formula	hole mobility (experimental) [cm²/(V s)]
Ge0.995Ti0.005Te (R3m, 8e+20 carriers per cm³, Hall, 295 K)	46.09
Eu2ZnSb2 (P63/mmc, polycrystal, Hall, 295 K)	50